Take the band gap of Cu2.03Zn1.04Ge0.66Si0.31Se4 to be 1.47 eV.

Ni0.5Zn0.5Fe2O4 has a wider band gap (2.02 eV) than ZnCd₄Te₅ (1.64 eV).

Ag₂ZnGeS₄ exhibits a band gap of 2.5 eV.

For NdZnAsO, the band gap is 1.9 eV.

K₂Zn₃Se₄ exhibits a band gap of approximately 3.0 eV.